Another example is Tl₂HgGeSe₄, with a bandgap of 1.28 eV. Take the bandgap of K₂Hg₆S₇ to be about 1.51 eV. The valence and conduction bands of Hg₂GeSe₄ are separated by around 1.17 eV. The valence and conduction bands of Cs₂HgSn₃Se₈ are separated by 1.96 eV. The conduction band of Hg₅In₂Te₈ lies approximately 0.7 eV above its valence band. Cu₂HgGeS₄ is a semiconductor whose bandgap is 1.6 eV. Hg₄Na has a bandgap of 0 eV. It is a metal. The bandgap of K₂Hg₃Ge₂S₈ is 2.7 eV. Consider Cs₂Hg₆S₇, which has a bandgap of around 1.63 eV. The valence and conduction bands of HgTlS₂ are separated by approximately 1.28 eV.